KBr is characterized by a bandgap of 7.4 eV. For KCeSiS4, Eg = 2.68 eV. KHg has a bandgap of 0 eV. It is a metal. Ir2Th has a bandgap of 0 eV. It is a metal. CeIr3 is a metal, with no bandgap. For IrMn3, the bandgap is zero. IrI3 is a semiconductor. Its bandgap is around 1.49 eV. The bandgap of CaIrSi3 is 0 eV, as it is metallic. La3Ir4Sn13 is a metal (Eg = 0 eV). IrSi3 has no bandgap: it is a metal.